Table 1. Gap of some solids
Material	$E_g$ (eV)
BaRh₂P₂	0
CeRu₄P₁₂	0.08
BiRu	0
Ge₁₃Lu₃Ru₄	0
Ru₂Th	0
LaRu₃Si₂	0
LaRu₂	0
PrRu₄Sb₁₂	0
RuS1.92	1.29
AlRu	0